Table 1. Bandgap of some solids
Material	Eg (eV)
KSrPS₄	3.92
CsCuPSe₃	2.44